Measured properties

## C14H8Cl10F2O2Ti2 (P21/c, 123 K)
Measured results
unit cell: a = 7.08 Å, b = 18.53 Å, c = 9.36 Å

## Cs2PH5O6 (P21/c, 100 K)
Measured results
unit cell: 13.4 Å³ per atom

## Na4SnSe4 (P-421c, 296 K)
Measured results
unit cell: a = 8.17 Å

## C9H8O4 (P-1, 150 K)
Measured results
unit cell: 10.0 Å³ per atom

## CeAl2Pt3 (P6/mmm)
Measured results
unit cell: a = 5.58 Å, c = 3.95 Å, 17.8 Å³ per atom

## Tb2Ge2O7 (P41212, powder)
Measured results
unit cell: a = 6.87 Å

## LaBrO (P4/nmm)
Measured results
unit cell: a = 4.16 Å, c = 7.39 Å, 21.3 Å³ per atom

## Cu3NbS3.8Se0.2 (P-43m)
Measured results
unit cell: a = 5.51 Å